Measured properties

When MgH2 (P42/mnm, relative to tetramethylsilane, by solid-state NMR, on a commercial sample of 95% purity, for H) is measured, the NMR chemical shift is 3.4 ppm.
When HfO2 (P21/c, relative to liquid water, as a mean over sites at 267 and 336 ppm, for O) is measured, the NMR chemical shift is 301.5 ppm.
When NaCl (Fm-3m, roughly, relative to aqueous NaCl, at 298 K, by magic-angle-spinning NMR, on residual NaCl in another compound's powder, for Na) is measured, the NMR chemical shift is 7.2 ppm.
Researchers measured BeO (P63mc, relative to liquid water, for O) and found that its NMR chemical shift is 26 ppm.
Researchers measured CsPbI3 (Pnma, relative to aqueous CsCl, by magic-angle-spinning NMR, on a powder, for Cs) and found that its NMR chemical shift is 247 ppm.
Researchers measured Ca(HO)2 (P-3m1, relative to aqueous CaCl₂, by solid-state NMR, on a powder, for Ca) and found that its NMR chemical shift is 70.4 ppm.
When CaO (Fm-3m, relative to aqueous CaCl₂, for Ca) is measured, the NMR chemical shift is 136 ppm.
Researchers measured CaF2 (Fm-3m, relative to CFCl₃, by magic-angle-spinning NMR, for F) and found that its NMR chemical shift is -108 ppm.
When K2CO3 (P21/c, relative to tetramethylsilane, by solid-state NMR, for C) is measured, the NMR chemical shift is 171 ppm.
Researchers measured GaP (F-43m, relative to 85% H₃PO₄, at room temperature, by magic-angle-spinning NMR, on an impurity in a sample of Li₃GaP₂, for P) and found that its NMR chemical shift is -143 ppm.